Some typical values of the band gap are 4.39 eV for CuAlBr4 and 2.57 eV for CuLa3GeS7.